Measured properties

composition	unit cell (experimental)
Zn (P63/mmc)	a = 2.66 Å, c = 4.95 Å, 15.2 Å³ per atom
CaSiO3 (P-1)	12.2 Å³ per atom
LiH4C5SNO3 (P-1, 293 K)	11.0 Å³ per atom
Mg3B7ClO13 (Pca21)	a = 8.54 Å, b = 8.54 Å, c = 12.07 Å, 9.2 Å³ per atom